Laboratory data

Q: What unit cell has been measured for KSbSe2 (P-1)?
A: 30.5 Å³ per atom.

Task: give the experimental result for Mg0.92Ni0.08Ta2O6 (P42/mnm).
Answer: unit cell a = 4.72 Å, c = 9.2 Å